Y3Ir has no band gap: it is a metal. YMo6Se8 is a metal, with no band gap. It takes around 5.49 eV to lift an electron across the band gap of Y3GaO6. YFO is known to have a band gap of 2.6 eV. Yttrium monosilicide is a metallic conductor, and has no band gap. It takes 1.9 eV to lift an electron across the band gap of YTOS (Y2Ti2O5S2).